| Material | Forbidden gap (eV) |
|---|---|
| NiOOH | 1.75 |
| NiBr₂ | 3.5 |
| NiMoO₄ (C2/m) | 2.2 |
| LaNi₂AsN | 0 |